The energy gap is 2.4 eV for Sr3Sc2Ag2Se2O5, 8.0 eV for KClO3, 3.52 eV for Sr3GeOSe4, 0.25 eV for Pr2Ru2O7, 2.06 eV for SmFeO3, 2.4 eV for Cs2HgSe2(H2O)2, 2.6 eV for V2PbO6, 2.5 eV for RbAu(IO3)4, 0.84 eV for CdO and 0 eV for LaORuP.